Reported measurements

compound	optical gap (lab-measured) [eV]
Cd0.92Ga0.08O (Fm-3m, film, optical absorption)	2.6
Kr (Fm-3m, n=1 exciton in vacuum-ultraviolet absorption)	10.2
WS2 (R3m, 3-layer polytype, nanostructure, 2 layers, photoluminescence)	1.7
NaV2O5 (Pmmn, ellipsometry, 300 K)	0.9
Cs2ZrBr6 (Fm-3m, nanostructure, UV-visible absorption onset)	3.8
WS0.88Se1.39 (P-6m2, 1 layer, A exciton absorption peak)	1.7
Cs2NaLa0.995Ce0.005Br6 (P4/nbm, first exciton maximum in the excitation spectrum of self-trapped exciton emission, 10 K)	6.0
Cs2NaYbCl6 (Fm-3m, nanostructure, UV-vis absorption)	4.1
Zr0.2Ti0.8S3 (P21/m, diffuse reflectance)	1.2
Sn0.95V0.05O2 (P42/mnm, nanostructure, diffuse reflectance)	2.6
CdO (Fm-3m, film, 10 nm, optical absorption)	2.8
WSe2 (P63/mmc, nanostructure, 2 layers, photoluminescence, 77 K)	1.6
LaMnO3 (Pnma, at an unstated temperature, by optical measurements)	1.1